Ga2.5As1.5Se1.5 has a band gap of around 1.6 eV. The band gap of La₄As₃ is 0 eV, as it is metallic. The conduction band of K₇TaAs₄ lies around 1.8 eV above its valence band. The band gap in La₃AsS₅Br₂ amounts to around 2.83 eV.